The bandgap is 0.48 eV for AgPbBiSe₃, 3.38 eV for Ag₂MoO₄, 0 eV for ThAl₃, 5.0 eV for YbAlO₃, 4.14 eV for MgAl₂S₄, 0 eV for YbAl₂, 7.5 eV for YAl₃(BO₃)₄, 2.95 eV for Al₂CdSe₄, 1.85 eV for AgAlSnSe₄ and 0 eV for Yb₂AlSi₂.